Hg₂TeBr₃ is characterized by a band gap of approximately 2.03 eV. CuTeBr possesses a band gap of approximately 1.4 eV. How wide is the band gap in Cs3Bi2Br4.44I4.56? It's around 2.13 eV. The conduction band of TiOBr lies 1.65 eV above its valence band. SbSBr possesses a band gap of approximately 2.22 eV. Eg(CsPbBr2.4Cl0.6) = 2.41 eV. How wide is the band gap in Pb2.8SBr1.8I1.9? It's 2.29 eV. The valence and conduction bands of KBr are separated by 7.4 eV. How wide is the band gap in Cs₂TeBr₆? It's 2.2 eV. NaBr (Eg = 7.5 eV) is an insulator.